| Material | E_g (eV) |
|---|---|
| Ga0.2In1.8Se3 | 1.98 |
| Al0.2Ga1.8O3 | 4.79 |
| Cd2GaAgS4 | 2.28 |
| Ga2Sn2S5 | 2.14 |